cesium nickel trichloride
Band gap: 3.51 eV

CuTe2Cl
Band gap: 1.2 eV

dysprosium oxide chloride
Band gap: 5.72 eV

diyttrium trichloride
Band gap: 1.14 eV